The band gap is 2.13 eV for Sc2Se3, 1.2 eV for NiPSe3, 2.7 eV for Cd0.56Mg0.44Se, 1.07 eV for SnZrSe3, 2.0 eV for K2EuSiSe5, 2.17 eV for CsGaSe3, 0.28 eV for Pb0.88Ge0.12Se, 0 eV for TmMo6Se8, 1.87 eV for NaAsSe2 and 1.2 eV for WSe2.